Measured properties

Ni1.8Rh0.2P (P-62m) by measurement -> unit cell a = 5.93 Å, c = 3.41 Å
BaCr2As2 (I4/mmm, tetragonal ThCr2Si2 type, 300 K) by measurement -> unit cell a = 3.968 Å, c = 13.632 Å
PuSi2 (I41/amd) by measurement -> unit cell a = 3.968 Å, c = 13.71 Å
NaZnP2HO7 (P-1) by measurement -> unit cell 10.75 Å³ per atom
AgH5C4N2 (P21/c, 293 K) by measurement -> unit cell 8.93 Å³ per atom
CdSe2O5 (C2/c, 298 K) by measurement -> unit cell 14.89 Å³ per atom
C10H8Cl2CuI2N2 (P-1, 120 K) by measurement -> unit cell 13.66 Å³ per atom
NaAlH12S2O14 (P21/c, 295 K) by measurement -> unit cell 9.47 Å³ per atom
CrRuCl6 (C2/m, 100 K) by measurement -> unit cell a = 5.97 Å, b = 10.313 Å, c = 6.05 Å
H9C4N (P21/c, 170 K) by measurement -> unit cell 8.10 Å³ per atom
NiGe (Pnma) by measurement -> unit cell a = 5.381 Å, b = 3.428 Å, c = 5.811 Å
ErPd3S4 (Pm-3n, powder) by measurement -> unit cell a = 6.624 Å
B3.95CSi0.05 (R-3m) by measurement -> unit cell a = 5.606 Å, c = 12.09 Å
Na3CoPCO7 (P21/m, powder) by measurement -> unit cell a = 8.89 Å, b = 6.62 Å, c = 5.15 Å
H3CO3 (P21/c) by measurement -> unit cell 8.77 Å³ per atom
CoRe (P63/mmc) by measurement -> unit cell a = 2.636 Å, c = 4.265 Å
Ir0.43Cr0.57O2 (P42/mnm, 83 nm) by measurement -> unit cell a = 4.472 Å, c = 3.056 Å
CaZn2Sb2 (P-3m1, trigonal CaAl2Si2 type, 173 K) by measurement -> unit cell a = 4.434 Å, c = 7.449 Å
RbCr3O8 (C2/m, powder) by measurement -> unit cell a = 8.616 Å, b = 5.458 Å, c = 7.961 Å
Cs2Li2SiO4 (P-1, powder) by measurement -> unit cell a = 5.581 Å
C14H16Cl2N2O6 (P-1, 180 K) by measurement -> unit cell a = 4.966 Å, b = 7.477 Å, c = 11.845 Å
CrPO4 (Imma) by measurement -> unit cell a = 10.406 Å, b = 12.899 Å, c = 6.299 Å, 11.74 Å³ per atom
Li1.4Nb0.4Mn0.2O2 (Fm-3m, powder, cation-disordered rocksalt) by measurement -> unit cell a = 4.201 Å
PbVO3 (P4mm, powder, layered tetragonal perovskite) by measurement -> unit cell a = 3.8 Å, c = 4.67 Å
K0.5Na0.5MgF3 (Pm-3m, 293 K) by measurement -> unit cell a = 3.94 Å
Ba3TmB3O9 (P63cm) by measurement -> unit cell a = 9.395 Å, c = 17.476 Å, 13.92 Å³ per atom
Cs3Cr2I9 (P63/mmc) by measurement -> unit cell a = 8.044 Å, c = 20.15 Å, 40.33 Å³ per atom
BaSrZrTiO6 (Pm-3m) by measurement -> unit cell a = 4.057 Å
RbBSe3 (P21/c) by measurement -> unit cell 26.77 Å³ per atom
Y2Cu2O5 (Pnma) by measurement -> unit cell a = 6.187 Å, b = 11.207 Å, c = 7.148 Å, 13.77 Å³ per atom
Tm(SiPd)2 (I4/mmm) by measurement -> unit cell a = 4.098 Å, c = 9.882 Å
EuAuAs (P63/mmc) by measurement -> unit cell a = 4.445 Å, c = 8.285 Å